| Material | $E_g$ (eV) |
|---|---|
| EuH₂ | 1.85 |
| NH₄H₂PO₄ | 6.8 |
| C₁₀H₈ | 5.0 |
| LuH₂ | 0 |
| RbH₃(SeO₃)₂ | 4.84 |
| C₁₄H₁₄N₂O₂ | 2.5 |
| C₃H₇NO₂S | 4.68 |
| C₁₄H₁₀ | 3.9 |
| KH₃(SeO₃)₂ | 4.88 |
| H₂ | 15.0 |